Laboratory data

| compound | value [A^3 per formula unit], experimental |
|---|---|
| YVO4 (I41/amd, powder): Volume per formula unit with Sc on 50% of the Y sites, in YVO4 that also has 2% Bi (down from 79.9 A^3 without Sc) | 75.7 |
| GeTe (R3m): Ambient-pressure volume per formula unit of the rhombohedral phase with 50% of the Te replaced by Se, down from 53.55 cubic angstroms in pure GeTe | 50.01 |